K3Ta2S11 (E_g = 2.21 eV) is a semiconductor.

For potassium tetrachloropalladate (K2PdCl4), E_g = 1.83 eV.

KAg2PS4's band gap is around 2.92 eV.

Potassium tetrabromopalladate is a semiconductor. Its band gap is 1.82 eV.

Consider KGd(WO4)2, which has a band gap of approximately 4.3 eV.

The conduction band of KSnAsS5 lies 2.11 eV above its valence band.

KTaN2 has a 2.5 eV band gap.

Another example is potassium bromide (KBr), with a band gap of 7.4 eV.

Another example is K4Hf3Se14, with a band gap of around 2.02 eV.

Take the band gap of K3Cu3Th2S7 to be 2.49 eV.